Silver indium oxide exhibits a band gap of about 1.92 eV. For silver indium telluride, $E_g$ = 0.96 eV. Take the band gap of silver chloride (AgCl) to be approximately 3.2 eV. ZnAg has a band gap of 0 eV. It is a metal. Take the band gap of silver gallium selenide to be 1.8 eV. AgIn0.95Sn0.05O2 has a 2.05 eV band gap.